Cobalt iodate is a wide-gap material with a band gap of 3.7 eV.

Eg(lithium orthotantalate (Li₃TaO₄)) = 4.65 eV.

Sr₃Fe₂Cl₂O₅ possesses a band gap of approximately 2.2 eV.

LaOBiS₂ exhibits a band gap of 1.0 eV.

SiH0.8O0.1Cl0.1 exhibits a band gap of about 2.53 eV.

Y₃GaO₆ (Eg = 5.49 eV) is an insulator.